composition, source, unit cell
"Ce2Au2Pb (P4/mbm, powder)", measured, "a = 8.107 Å, c = 3.949 Å"
CaLa7Fe8O24 (Pm), measured, 12.11 Å³ per atom
"Cd0.04Pb0.96S (Fm-3m, film)", measured, a = 5.916 Å
Nb3.24Si0.76 (Pm-3n), measured, a = 5.155 Å
Rb4Mo21S25 (R-3c), measured, "a = 9.335 Å, c = 83.64 Å, 21.04 Å³ per atom"
K2FeP2S6 (P21/c), measured, 24.28 Å³ per atom
"PrV2IO9 (Pbcm, 100 K)", measured, "a = 7.001 Å, b = 14.445 Å, c = 7.234 Å, 14.07 Å³ per atom"
TlCuS2 (I-42d), measured, "a = 5.591 Å, c = 11.193 Å, 21.87 Å³ per atom"
"SrAg4Sb2 (R-3m, 295 K)", measured, "a = 4.74 Å, c = 25.029 Å, 23.19 Å³ per atom"
La5CoRe3O16 (P-1), measured, 12.95 Å³ per atom
"CuCrO2 (R-3m, ceramic, delafossite 3R, hexagonal setting, 300 K)", measured, "a = 2.973 Å, c = 17.086 Å"
"H4RhC5N2ClO2 (P21/c, 180 K)", measured, 13.30 Å³ per atom
BaMgGe (P4/nmm), measured, "a = 4.64 Å, c = 7.92 Å, 28.42 Å³ per atom"
"N4H16CuC4O8Cl2 (P-1, 293 K)", measured, 9.48 Å³ per atom
Fe2.25Mn0.75Sn0.75Sb0.25 (P63/mmc), measured, "a = 5.486 Å, c = 4.372 Å"
"La0.5Pr0.5Fe11.4Si1.6 (Fm-3c, cubic NaZn13 type, 300 K)", measured, a = 11.452 Å
TlV5Se8 (C2/m), measured, 19.62 Å³ per atom
"MnPS3 (C2/m, powder, monoclinic layered)", measured, "a = 6.077 Å, b = 10.55 Å, c = 6.805 Å"
"Mg2SnS4 (Pnma, 296 K)", measured, "a = 12.967 Å, b = 7.511 Å, c = 6.226 Å"
"Gd3Al5O12 (Ia-3d, powder, 295 K)", measured, a = 12.109 Å
Rb2H4Pd (P42/mnm), measured, "a = 5.827 Å, c = 8.495 Å, 20.60 Å³ per atom"
"Sr2RuO4 (I4/mmm, powder, K2NiF4 type, tetragonal)", measured, "a = 3.871 Å, c = 12.74 Å"
"BaMn3P4O14 (P21/c, 293 K)", measured, 12.66 Å³ per atom
CuPt7 (Fm-3m), measured, "a = 7.789 Å, 14.77 Å³ per atom"